ZnPS3 possesses a band gap of approximately 3.4 eV.

EuErCuS3 is a semiconductor whose band gap is 1.93 eV.

With a band gap of about 2.2 eV, CsCuS6 is a semiconductor.

The accepted value for the band gap of BaS is approximately 3.8 eV.